LaYbS₃'s gap is 1.6 eV. Another example is ytterbium(II) telluride, with a gap of 1.8 eV. YbNiSn has no gap: it is a metal. YbNi₂Ge₂ is a metal (Eg = 0 eV). With a gap of 2.6 eV, YbV₂BiO₈ is a semiconductor. Yb₂Ni₁₂As₇ is a metal, with no gap.